Reported measurements

composition & method & temperature slope of the gap [meV/K] \\
\hline
GaN (P63mc, at 295 K) & experiment & -0.42 \\